AgAlP₂Se₆ is a semiconductor with a bandgap of about 2.42 eV.

For Sn₂SbSe₂I₃, the bandgap is around 1.22 eV.

Pb₂P₂Se₆ is known to have a bandgap of 1.88 eV.

How wide is the bandgap in GeS0.63Se0.37? It's around 1.42 eV.

ZrSe₂ is known to have a bandgap of around 1.2 eV.

The valence and conduction bands of MnSb₂Se₄ are separated by 0.31 eV.